Table 4. Band gap of some solids
Material	$E_g$ (eV)
Pb₃Y	0
Pb₂V₂Se₂O₁₁	2.39
Sr0.25Pb1.75GeSe4	1.45
CsPbBr2.4Cl0.6	2.41
Pb₂Pd	0
Pb₂As₂S₅	1.64